B12Sc has a band gap of 0 eV. It is a metal. Manganese aluminium boride is a metal, with no band gap.